Ruthenium monosilicide (RuSi) is characterized by a band gap of approximately 0.26 eV.

LuB2Ru3 is a metal, with no band gap.

Lithium ruthenate is known to have a band gap of about 0.11 eV.

Ru7B3 is a metallic conductor, and has no band gap.